| Compound | Forbidden gap (eV) |
|---|---|
| GdPt3Si | 0 |
| Mg2Ge0.8Si0.2 | 0.71 |
| SmPt3Si | 0 |
| Fe3Si5Y2 | 0 |
| Ta5Si3 | 0 |
| Al4SiO8 | 7.7 |